The band gap in Cs₂BiAgBr₆ amounts to about 2.19 eV. Another example is Bi(BO₂)₃, with a band gap of around 4.55 eV.